Energy gap
- BaYSi4N7: 4.9 eV
- C22H22N2O2S2: 2.73 eV
- lithium nitride (Li3N): 2.2 eV
- C4H4N6O5: 2.45 eV
- Ca6Sb0.94Bi1.06N2: 1.1 eV
- BaSi2O2N2: 6.6 eV
- Li0.8Zn0.2Ge1.8Ga0.2N3: 3.54 eV
- lutetium mononitride (LuN): 1.6 eV
- ZnGeGaN3: 3.03 eV
- Mn3As2H26S8N10: 2.46 eV